Cs2WO1.3Cl4.7
Band gap: 1.35 eV

CsLa₂Ti₂NbO₁₀
Band gap: 3.85 eV

Cs3Sb0.48Bi1.52Cl9
Band gap: 2.88 eV

CsCuCe₂S₆
Band gap: 2.0 eV